PrMo6Se8 has no band gap: it is a metal.

In2Mo15Se19 is a metal, with no band gap.

For Ba2Mo15Se19, the band gap is zero.

NaBiMoWO8 exhibits a band gap of around 3.24 eV.